Experimental results

composition	Curie temperature (experimental) [K]
GdCd (Pm-3m, by magnetisation measurements)	262
CeRuPO (P4/nmm, of the Ce moments, by magnetic susceptibility, on a powder, for Ce)	15
Ga2HoNi (Cmcm, of the Ho moments, by magnetisation, on a polycrystal, for Ho)	26
HoRh4B4 (P42/nmc, by neutron diffraction, on a powder)	6.8
AlNi3 (Pm-3m, on stoichiometric samples)	41
Ge2NiPr (Cmcm, of the Pr moments, for Pr)	13
Fe4N (Pm-3m)	767
MnSi (P213, roughly, where helical order sets in, by heat capacity and resistivity, on a single crystal)	29
Fe3Ge (P63/mmc, by magnetisation and Mössbauer measurements)	640
Fe (Im-3m)	1040
CdCr2S4 (Fd-3m, from magnetisation and susceptibility, on a single crystal)	85
NpMn2 (Fd-3m, of the Np moments, for Np)	18
Fe3P (I-4, roughly)	700
Ce3Pt23Si11 (Fm-3m, by AC susceptibility, on a single crystal)	0.44
YbNiSn (Pnma, of the Yb moments, from the specific heat, on a single crystal, for Yb)	5.6
Pr5Si4 (P41212)	40
LiFe5O8 (P4332)	943
EuFe2P2 (I4/mmm, of the Eu moments, from an Arrott plot of magnetisation, on a polycrystal, for Eu)	29
CoO4Sr2 (I4/mmm, on films and polycrystals)	255